Ba2In2Si3O10S
Band gap: 4.64 eV

Sr2WO5
Band gap: 4.0 eV

Ba2Mg(BO2)6
Band gap: 6.97 eV

La4Se3O4
Band gap: 1.89 eV

Ga2O3 (β)
Band gap: 4.85 eV

Bi2Ir2O7
Band gap: 0 eV